Yttrium(III) phosphate possesses a gap of 8.1 eV.

Bi0.5Y0.5VO4 is known to have a gap of 2.7 eV.

Take the gap of yttrium(III) hydride (YH3) to be 2.45 eV.

Y3Ni is a metal, with no gap.

The gap in CsYSiS4 amounts to 3.8 eV.

For yttrium, the gap is zero.

$E_g$(AgYSiS4) = 3.18 eV.

RhY3 has no gap: it is a metal.

For Y6Si2.5S14, the gap is 2.4 eV.

How wide is the gap in yttrium titanium oxysulfide (Y2Ti2O5S2)? It's around 1.9 eV.